compound	Debye temperature (lab-measured) [K]
Mn (I-43m)	409
AlNi3 (Pm-3m, elastic)	462
Lu0.75Sc0.25MnSi (Pnma, calorimetric)	360
NaOsO3 (Pnma, powder, calorimetric)	462.4
ZrNi2Ga (Fm-3m, cubic L2_1 Heusler, calorimetric)	300
BaCu13 (Fm-3c, cubic NaZn13 type, calorimetric)	307
LuGa5Co (P4/mmm, calorimetric)	344
Ti3Ga (P63/mmc, polycrystal, calorimetric)	430